Experimental results

compound	ordered moment (lab-measured) [μB]
Mn2O3 (Pbca, powder, for Mn, 2 K)	3.5
Cr4GaCuS8 (F-43m, powder, for Cr, 2 K)	2.5